Ag₂WO₄ (Eg = 3.21 eV) is a wide-gap material. BaSi₂O₂N₂ has a 6.6 eV forbidden gap. For Y₂Mo₄O₁₅, the forbidden gap is 3.5 eV. The conduction band of K₂Ti₄O₉ lies about 3.54 eV above its valence band.